Laboratory data

## Ag3AsS3 (R3c): Symmetric regular-solution parameter W for As-Sb mixing in Ag3As(1-x)Sb(x)S3 at 350-400 C, where the excess Gibbs energy of mixing per formula unit is W x(1-x) relative to Ag3AsS3 and Ag3SbS3 (positive: mixing costs energy; uncertainty 0.60)
Experimental results
value: 6 kJ/mol of formula units